| composition | direction of the moments, experimental |
|---|---|
| CaFe2As2 (I4/mmm, the longer in-plane axis of the low-temperature orthorhombic phase, at 10 K, by neutron diffraction, on a single crystal) | along [110] |
| ErNi2B2C (I4/mmm, of the Er moments, by neutron diffraction, for Er) | along a |
| YVO3 (Pnma, at 10 K, by neutron diffraction, on a single crystal) | along the 7.55 Å axis |
| HoN (Fm-3m, at a low temperature, by neutron diffraction) | along [100] |